K(NiSe)2 (I4/mmm): Curie-Weiss effective (paramagnetic, not ordered) moment per Ni in a KNi2Se2 crystal with both 5% K vacancies and 7% Ni vacancies (K0.95Ni1.86Se2), field of 1 kOe in the ab plane; vacancy-free KNi2Se2 is a Pauli paramagnet | experimental | value 0.463 muB per Ni